The band gap in Tm₂O₃ amounts to about 5.4 eV.

Another example is Bi₂CrO₆, with a band gap of about 2.05 eV.

Take the band gap of DyCrO₃ to be 3.28 eV.

Ca₂Ge₇O₁₆ possesses a band gap of approximately 5.5 eV.